{"formula": "Zr (P63/mmc, 295 K): Size of the abrupt decrease (about 17%) in the room-temperature electrical resistance of Zr when it is compressed through the transition out of the hcp phase, near 51-59 kbar. This is a step at the phase transition, not a slope within hcp Zr", "source": "lab-measured", "value [%]": 17}
{"formula": "Sb (R-3m, 295 K): Approximate decrease in the room-temperature resistance of a rhombohedral antimony single crystal on compression to about 6 GPa in a diamond anvil cell with a solid pressure medium (quasi-hydrostatic; positive: resistance falls under pressure)", "source": "lab-measured", "value [%]": 60}
{"formula": "SrTi0.99Nb0.01O3 (Pm-3m, surface, (100) face, cubic perovskite): SrO termination, change of interlayer distance d12, percent of bulk lattice constant", "source": "lab-measured", "value [%]": -1.6}
{"formula": "Ag2Se (P212121): Volume drop of Ag2Se at the pressure-induced transition from the insulating P212121 phase I to the metallic phase II (Pnma), at the transition pressure; positive means that phase II is denser", "source": "lab-measured", "value [%]": 2.4}
{"formula": "InCuSe2 (I-42d, powder): Volume reduction of CuInSe2 at the first-order transition from chalcopyrite to the NaCl-like cubic phase, which begins at 70 kbar on compression at room temperature (positive: the volume shrinks)", "source": "lab-measured", "value [%]": 11.26}
{"formula": "Hf (P63/mmc, 2012 K): Decrease in electrical resistivity when hafnium (3.12 wt% Zr) transforms from hcp to bcc at 2012 K, in percent of the hcp value, both phases extrapolated to the transition (positive = bcc is lower; equal to 13.1 uOhm cm)", "source": "lab-measured", "value [%]": 7.9}
{"formula": "Zn (P63/mmc, (0001) face, 70 K): Upper bound on the contraction of the outermost interlayer spacing of clean Zn (0001) on a bulk crystal at 70 K, relative to the bulk spacing. The measured range is 0 to 2%; positive means that the top layer moves inward", "source": "lab-measured", "value [%]": 2}
{"formula": "Pd (Fm-3m, (110) face): Change of the spacing between the first and second atomic layers of Pd(110), relative to the bulk spacing (negative is contraction; uncertainty ±2.2 percentage points)", "source": "lab-measured", "value [%]": -5.8}
{"formula": "FeRh (Pm-3m, film, 2.5 nm, (001) face, 300 K): Approximate ferromagnetic magnetisation remaining at 300 K, below the antiferromagnetic-to-ferromagnetic transition, as a share of the peak just above the transition, in a 2.5 nm uncapped (001) FeRh film on MgO (essentially zero in 5 to 10 nm films)", "source": "lab-measured", "value [%]": 70}
{"formula": "Pd (Fm-3m, (111) face): Change of the spacing between the second and third atomic layers of Pd(111), relative to the bulk spacing (negative is contraction; uncertainty ±1.3 percentage points)", "source": "lab-measured", "value [%]": -1.3}
{"formula": "Sb (R-3m, 295 K): Approximate fall in energy of the longitudinal acoustic phonon along rhombohedral [-110], as hydrostatic pressure rises from 0.2 to 6.2 GPa; positive means softening", "source": "lab-measured", "value [%]": 7}
{"formula": "Te2Pd (P-3m1): Decrease of the unit-cell volume between ambient pressure and 27 GPa, as a percentage of the ambient volume; positive means the cell shrinks", "source": "lab-measured", "value [%]": 17.6}
{"formula": "LaVO3 (Pnma, film): Strain normal to the film (along Pbnm [110]; negative is a contraction relative to the bulk) under about +0.5% (tensile) biaxial strain in a pseudocubic (001) plane that is Pbnm (110), the misfit being +0.61% along Pbnm [001] and +0.43% along [-110]", "source": "lab-measured", "value [%]": -0.61}
{"formula": "Hf (P63/mmc): Decrease in electrical resistivity when hafnium (0.66 wt% Zr) transforms from hcp to bcc on heating, at the transition near 2000 K, in percent (positive = bcc is lower)", "source": "lab-measured", "value [%]": 6.9}
{"formula": "Bi (R-3m, (10-11) face, 113 K): Relaxation of the spacing between atomic layers 1 and 2 at the clean Bi (10-11) surface (rhombohedral (100), terminated by the short spacing), as a percentage of the bulk short spacing of 1.74 A; negative is a contraction; uncertainty 1.7 points", "source": "lab-measured", "value [%]": -10.2}
{"formula": "CaRuO3 (Pnma, film): Biaxial in-plane tensile strain at which the resistance is semiconducting at all measured temperatures (variable-range hopping; no gap value measured); films strained by 0.44% to 1.69% stay metallic", "source": "lab-measured", "value [%]": 3.2}
{"formula": "SiC (F-43m, 4-layer polytype, along c, 295 K): Approximate excess of the room-temperature thermal conductivity of zinc-blende 3C-SiC (over 500 W/(m K)) over the c-axis value of hexagonal 4H-SiC (P63mc), as a percentage of the 4H value; positive means that going from cubic to 4H lowers the conductivity", "source": "lab-measured", "value [%]": 40}
{"formula": "FeSe (Cmme, powder, 16 K): Contraction of the interlayer lattice constant c on compression to 7.5 GPa at 16 K (positive means shorter)", "source": "lab-measured", "value [%]": 7.3}